TaGeSi
Gap: 0 eV

K2SiF6
Gap: 9.6 eV